The gap in Zn2GeO4 amounts to 4.68 eV. Cu0.65Ga0.615Ge0.375S2 has a gap of 2.36 eV. Ge7Ir3 has no gap: it is a metal. Another example is GeP, with a gap of 0.9 eV. With a gap of 2.5 eV, GeSe2 is a semiconductor. It takes 2.54 eV to lift an electron across the gap of Li2EuGeS4. The gap in Mg2Ge0.8Si0.2 amounts to about 0.71 eV. BaGeOS2 is a wide-gap material with a gap of about 4.43 eV. GePt is a metal ($E_g$ = 0 eV). The gap of Tl2Ge2Se5 is 2.0 eV.